Experimental results

Researchers measured Ba2ScReO6 (Fm-3m) and found that its unit cell is a = 8.163 Å. Researchers measured C4H8O5N2 (P21/c, 170 K) and found that its unit cell is 9.08 Å³ per atom. When PbZr0.3Ti0.7O3 (P4mm, 295 K) is measured, the unit cell is a = 3.978 Å, c = 4.149 Å. When Zr5Sb3 (P63/mcm, powder, hexagonal Mn5Si3-type) is measured, the unit cell is a = 8.405 Å, c = 5.764 Å.